Pb2MoO5 (E_g = 4.25 eV) is a wide-gap material.

The valence and conduction bands of Mg3Pb3TeP2O14 are separated by 4.96 eV.

The valence and conduction bands of PbBi2O6 are separated by 1.92 eV.

PbSnS3 has an energy gap of 1.05 eV.

AgPbBiSe3's energy gap is 0.48 eV.

For Ca2PbO4, E_g = 2.94 eV.